Experimental results

[lab-measured] Ga2O3 (C2/m, (100) face): Approximate inward displacement (toward the bulk, positive) of the topmost octahedral Ga atom from its bulk position at the B-terminated (100) surface: value = 0.1 A
[lab-measured] TiZnO3 (R-3, powder): Longer of the two (Zn,Mg)-O bond lengths, averaged over Zn and Mg on the shared site, in ilmenite ZnTiO3 with 40% of the Zn replaced by Mg (absolute length; it shortens as Mg is added, from 2.258 A at 20% Mg): value = 2.232 A